ScV0.5P0.5O4 (I41/amd, diffuse reflectance, 295 K) by measurement -> band gap 3.46 eV